| Compound | Eg (eV) |
|---|---|
| Cs₂SnI₃Br₃ | 1.43 |
| CsPb2Cl0.93Br4.07 | 3.88 |
| cadmium(II) bromide | 4.5 |
| Bi₂BrIO₂ | 1.86 |
| CsSnBr2.01Cl0.99 | 2.1 |
| niobium pentabromide | 2.0 |